Band gap
- NdNiO3: 0.2 eV
- NdCuO2: 3.14 eV
- Nd2Sn2O7: 3.5 eV
- NdCrO3: 3.1 eV
- NdGa2: 0 eV
- Nd4Se3O4: 1.87 eV